Ag2SO4 is known to have a band gap of about 3.86 eV.

ScNbO4 exhibits a band gap of 4.8 eV.